Fe5Si3 (P63/mcm, polycrystal): Ferromagnetic Curie temperature of Fe5Si3 with no Mn, the reference point of a series in which Mn replaces Fe by measurement -> value 367 K
SbAs (R3m, powder): Chemical order-disorder transition temperature of SbAs (approximate): on heating, GeTe-type ordering of Sb and As on the two sites (R3m, about 80/20 site occupancy) gives way to a random A7 solid solution (R-3m); the lattice parameters change rapidly between 500 and 600 K, suggesting a first-order transition by measurement -> value 550 K
YNi5 (P6/mmm): Ferromagnetic Curie temperature of YCo5, the end member with all the Ni in YNi5 replaced by Co by measurement -> value 987 K
Fe2GeO4 (Fd-3m): Curie-Weiss temperature of paramagnetic GeFe2O4 with the field along [110] (negative means net antiferromagnetic coupling between Fe spins) by measurement -> value -31.9 K
NaFeAs (P4/nmm): Néel temperature of long-range antiferromagnetic order in NaFe1-xCuxAs with 48% of the Fe replaced by Cu (x = 0.48), where Fe and Cu order in stripes by measurement -> value 200 K
Mn2Ga2S5 (P-3m1): Spin-freezing temperature of the Mn spins (glassy freezing, with no long-range order down to 2 K), where the zero-field-cooled and field-cooled susceptibilities split in 500 Oe by measurement -> value 12 K
CrBr3 (R-3, film, 2 layers): Ferromagnetic ordering (Curie) temperature of a CrBr3 bilayer, taken where the hysteresis disappears (bulk quoted as 37 K) by measurement -> value 36 K
Ca2CoSi2O7 (P-421m): Néel temperature, below which the Co spins order antiferromagnetically (antiparallel within each Co plane with a tiny canting, parallel from one plane to the next along c) by measurement -> value 5.7 K